V2Cu3H24O12F12 (P-1, 293 K) | experimental | unit cell 8.7 Å³ per atom
MgGaAu (P-62m, 296 K) | experimental | unit cell a = 7.37 Å, c = 3.37 Å
NaFe0.99Co0.01As (P4/nmm, doped, 111-type layered iron arsenide) | experimental | unit cell c = 7.05 Å
Ca0.5Sr0.5TiGeO5 (P21/c, 298 K) | experimental | unit cell c = 7.18 Å
CaCo(SiO3)2 (C2/c) | experimental | unit cell a = 9.81 Å, b = 8.95 Å, c = 5.24 Å
TbP (Fm-3m) | experimental | unit cell a = 5.69 Å, 23.0 Å³ per atom
Y3Fe5O12 (Ia-3d) | experimental | unit cell a = 12.36 Å, 11.8 Å³ per atom
Mg7P2H8O16 (P21/c) | experimental | unit cell 8.9 Å³ per atom
Sr2Fe2O5 (Pbcm, 295 K) | experimental | unit cell b = 11.33 Å
Zr0.97Sc0.03O1.985 (P21/c) | experimental | unit cell a = 5.15 Å, b = 5.2 Å, c = 5.31 Å
InBi (P4/nmm, powder, tetragonal P4/nmm) | experimental | unit cell a = 5.01 Å
LaNi2AsN (Cmcm, powder, 300 K) | experimental | unit cell a = 3.72 Å, b = 11.41 Å, c = 6.98 Å
Ba2Na2B10H2O19 (C2) | experimental | unit cell 10.2 Å³ per atom
LaInPd2 (P63/mmc, powder) | experimental | unit cell a = 4.65 Å, c = 9.36 Å
SbSI (Pnma, nanostructure, 298 K) | experimental | unit cell a = 8.58 Å
Li2HfF6 (P-31m) | experimental | unit cell a = 4.97 Å, c = 4.64 Å